{"formula": "HoTaO4 (P2/c, powder, 300 K)", "source": "experimental", "unit cell": "a = 5.114 Å"}
{"formula": "As2PbO4 (P21/c)", "source": "experimental", "unit cell": "16.76 Å³ per atom"}
{"formula": "MnSb2O6 (P-31m, 298 K)", "source": "experimental", "unit cell": "a = 5.207 Å, c = 4.663 Å, 12.16 Å³ per atom"}
{"formula": "H7C6BrNCl (Pca21, 200 K)", "source": "experimental", "unit cell": "a = 15.606 Å, b = 5.403 Å, c = 8.787 Å, 11.58 Å³ per atom"}
{"formula": "Co2CuO4 (Fd-3m)", "source": "experimental", "unit cell": "a = 8.131 Å"}
{"formula": "ThTe3 (P21/m, 100 K)", "source": "experimental", "unit cell": "a = 6.173 Å, b = 4.362 Å, c = 10.416 Å"}
{"formula": "NaMnAs (P4/nmm)", "source": "experimental", "unit cell": "a = 4.206 Å, c = 7.077 Å, 20.87 Å³ per atom"}
{"formula": "Al2SiO5 (Pnnm)", "source": "experimental", "unit cell": "a = 7.793 Å, b = 7.897 Å, c = 5.556 Å"}
{"formula": "FeH16C4N2Cl4 (Pbca, 110 K)", "source": "experimental", "unit cell": "a = 7.101 Å, b = 21.66 Å, c = 7.298 Å, 10.39 Å³ per atom"}
{"formula": "LaFeGe3 (I4mm, 295 K)", "source": "experimental", "unit cell": "a = 4.366 Å, c = 9.973 Å, 19.01 Å³ per atom"}
{"formula": "Ba2Cu3Cl2O4 (I4/mmm)", "source": "experimental", "unit cell": "a = 5.517 Å, c = 13.808 Å, 19.10 Å³ per atom"}
{"formula": "BaCaC2O6 (P321)", "source": "experimental", "unit cell": "a = 8.692 Å, c = 6.148 Å, 13.41 Å³ per atom"}
{"formula": "Li2GaRh (F-43m)", "source": "experimental", "unit cell": "a = 6.032 Å"}
{"formula": "BaCo2P2 (I4/mmm)", "source": "experimental", "unit cell": "a = 3.799 Å, c = 12.391 Å"}
{"formula": "Cs3CuTeS9 (Cmce)", "source": "experimental", "unit cell": "a = 21.072 Å, b = 13.173 Å, c = 11.948 Å, 29.61 Å³ per atom"}
{"formula": "Y2Mo2O4.5N2.5 (Fd-3m)", "source": "experimental", "unit cell": "a = 10.335 Å"}
{"formula": "LaTi0.25Ni0.75O3 (Pnma)", "source": "experimental", "unit cell": "a = 5.52 Å"}
{"formula": "TaP2C16Br4 (P212121)", "source": "experimental", "unit cell": "a = 8.28 Å, b = 14.38 Å, c = 19.17 Å, 24.81 Å³ per atom"}
{"formula": "H9C3N5Cl2 (P-1, 293 K)", "source": "experimental", "unit cell": "10.61 Å³ per atom"}
{"formula": "C20H8N2S4 (P21/c, 173.1 K)", "source": "experimental", "unit cell": "b = 5.014 Å"}
{"formula": "Ca2MgB2H16C2O18 (P21/c)", "source": "experimental", "unit cell": "8.56 Å³ per atom"}
{"formula": "BaGe3 (I4/mmm, powder, 293 K)", "source": "experimental", "unit cell": "a = 7.826 Å, c = 12.795 Å"}
{"formula": "Tb2Pd2In (P4/mbm)", "source": "experimental", "unit cell": "a = 7.67 Å, c = 3.72 Å"}
{"formula": "Nd2CuTe2S2O14 (P-1, 298 K)", "source": "experimental", "unit cell": "14.09 Å³ per atom"}